Values from experiment

formula & method & unit cell \\
\hline
Mn2GeC9IO9 (P21/c) & experiment & 17.12 Å³ per atom \\
NaLiTe (Pnma, powder) & experiment & a = 7.74 Å \\